The conduction band of CsAgPSe3 lies about 2.55 eV above its valence band.

What is the band gap of CsBaAsS4? It is 2.91 eV.

Cesium cadmium trichloride possesses a band gap of about 4.75 eV.

For Cs4Cd(BiCl6)2, $E_g$ = 3.2 eV.

Cesium tin trichloride is known to have a band gap of about 2.8 eV.

The valence and conduction bands of CsIn0.33W1.67O6 are separated by around 3.5 eV.

How wide is the band gap in CsInSn2S6? It's 2.47 eV.

Going from CsZnErTe3 to Cs4MnSb2Cl12, the band gap rises from 2.12 eV to 2.98 eV.

Take the band gap of cesium silver antimony bromide to be 1.64 eV.